Values from experiment

[measured] Li3FeN2 (Ibam, powder): Approximate share of the Fe sites occupied by Li (Li-on-Fe antisites) in Li3FeN2 powder as made by solid-state reaction, against zero in the ideally ordered crystal; in the same sample about 4% of the Li sites hold Fe: value = 11 % of Fe sites